Consider PrO2, which has a band gap of 2.0 eV. It takes 0.3 eV to lift an electron across the band gap of Pr0.5Sr0.5MnO3. With a band gap of 1.0 eV, PrMnO3 is a semiconductor. PrLuSe3 is a semiconductor. Its band gap is 1.56 eV. For Pr2TeO6, E_g = 3.7 eV. Pr4Se3O4's band gap is 1.87 eV. Pm has no band gap: it is a metal. PdTh2 is metallic, so its band gap is 0 eV. For V3Pd, the band gap is zero. BiPd2 has no band gap: it is a metal.